Values from experiment

## Ca3CoMnO6 (R-3c, film, UV-visible absorption)
Measured results
band gap: 1.7 eV

## ZnIn2S4 (R3m, optical absorption at room temperature)
Measured results
band gap: 2.9 eV

## Ca2Os2O7 (Imma, weberite, orthorhombic, optical reflectance, 20 K)
Measured results
band gap: 0.2 eV

## Bi2Zr2O7 (Fm-3m, powder, defect fluorite, UV-Vis-NIR diffuse reflectance)
Measured results
band gap: 2.3 eV

## CdS (P63mc, film, UV-vis absorption, 300 K)
Measured results
band gap: 2.5 eV

## MgGa2Se4 (I-4, powder, defect chalcopyrite-like, tetragonal, UV-Vis-NIR diffuse reflectance, 300 K)
Measured results
band gap: 3.0 eV

## Al0.8In0.2N (P63mc, film, spectroscopic ellipsometry, along c, 300 K)
Measured results
band gap: 4.2 eV

## HfS1.66Se0.34 (P-3m1, optical absorption edge, 300 K)
Measured results
band gap: 1.7 eV